Researchers measured K3Sb (P63/mmc) and found that its unit cell is c = 10.717 Å.